Sr(ZnGe)₂
Energy gap: 0 eV

Sr₂GeSe₄
Energy gap: 2.0 eV